Some typical values of the gap are 0 eV for ThNi2Al3, 0 eV for Al2Cu, 0.4 eV for FeGa2.634Al0.366 and 4.5 eV for NaAl(MoO4)2.